Ga₂SnTa₅ is a metallic conductor, and has no gap.

The gap of CuAl0.5Ga0.5Se2 is 2.21 eV.

Ga₄SnS₇ (E_g = 3.1 eV) is a wide-gap material.

ZnGaTe₂ is a semiconductor. Its gap is approximately 1.2 eV.

The gap in Cu0.59Ga0.575Ge0.42S2 amounts to 2.41 eV.

With a gap of 3.8 eV, neodymium gallate (NdGaO₃) is a wide-gap material.

Cu0.735Ga0.71Ge0.285S2 (E_g = 2.11 eV) is a semiconductor.

For KGaSnS₄, the gap is about 2.1 eV.

Neodymium ferrite (NdFeO₃) is known to have a gap of 2.06 eV.

EuFe₂P₂ is a metal (E_g = 0 eV).